Ca2NiOsO6 is characterized by a forbidden gap of 0.33 eV.

The forbidden gap of Ba2Sb2O2S3 is 2.78 eV.

Eg(LiB3O5) = 7.78 eV.

How wide is the forbidden gap in NdCuO2? It's 3.14 eV.

The forbidden gap of Lu0.5Pr0.5VO4 is 3.21 eV.

The accepted value for the forbidden gap of CuBi2O4 is approximately 1.75 eV.